Cu2Ga4Te7
Energy gap: 1.04 eV

Li3GaP2
Energy gap: 2.18 eV